CuH6C4N3 (P42/n, 293 K) was studied experimentally, and its unit cell equals a = 13.47 Å, c = 6.142 Å, 9.95 Å³ per atom.
GaAs0.87P0.13 (F-43m) was studied experimentally, and its unit cell equals a = 5.627 Å.